How wide is the energy gap in EuCdGeSe4? It's around 2.25 eV. GePb4Se5's energy gap is about 0.35 eV. What is the energy gap of SrIr4In2Ge4? It is about 0.25 eV. Lu(FeGe)2 is a metal, with no energy gap. GeSe is a semiconductor whose energy gap is 1.16 eV. What is the energy gap of ZrGe? It has none, as it is a metal. Ge0.946Sn0.054 possesses an energy gap of 0.61 eV. The energy gap in GeV4S8 (F-43m) amounts to 0.3 eV. How wide is the energy gap in Li0.5Zn0.5Ge1.5Ga0.5N3? It's about 3.27 eV. For Cu2CdGeS4, the energy gap is 2.05 eV.